Reported measurements

C5HO4N9 (P21/c, 100 K) | measured | unit cell 12.0 Å³ per atom
C3NS2Cl (P21/c, 293 K) | measured | unit cell 16.9 Å³ per atom